ThPt₂ is a metal (E_g = 0 eV).

For platinum diarsenide (PtAs₂), E_g = 0.5 eV.